(NH4)2PtI6
Band gap: 1.36 eV

LaWN3
Band gap: 1.2 eV

HfN
Band gap: 0 eV

CaSiN2 (orthorhombic)
Band gap: 4.16 eV

AlN
Band gap: 6.2 eV

SrTaO2N
Band gap: 2.1 eV